Table 9. Band gap of some solids
Material	Eg (eV)
Cu2CdSiS4	2.45
FeSi	0.06
Co4Sc5Si10	0
TiSiRu2	0.24
Sr3MgSi2O8	5.96
Cu2ZnSiSe4	2.2
CeRuSiH	0
Li2IrSi3	0
Al4SiO8	7.7
ScSi	0